For CsAl0.33W1.67O6, E_g = 3.5 eV.

The conduction band of dodecacalcium hepta-aluminate lies 7.0 eV above its valence band.

Al2CdSe4 is a semiconductor with a forbidden gap of 2.95 eV.

The forbidden gap of Al10V is 0 eV, as it is metallic.

Take the forbidden gap of aluminium telluride to be 2.5 eV.

Triiron aluminide (Fe3Al) is a metal (E_g = 0 eV).